GeS0.63Se0.37 possesses a forbidden gap of about 1.42 eV.

Take the forbidden gap of Na2ZnGe2S6 to be 3.25 eV.

CaMnGe2O6 exhibits a forbidden gap of 3.44 eV.

Silver gallium germanium sulfide (AgGaGeS4) exhibits a forbidden gap of approximately 2.8 eV.

Cs2CdGe3Se8 is characterized by a forbidden gap of around 2.49 eV.

Li4MgGe2S7 is known to have a forbidden gap of 4.12 eV.